The conduction band of La0.92Bi1.08S3 lies approximately 0.98 eV above its valence band. LaPO₄ is an insulator. Its energy gap is 8.7 eV. La₄As₃ is metallic, so its energy gap is 0 eV. LaRu₄Sb₁₂ is a metal (E_g = 0 eV).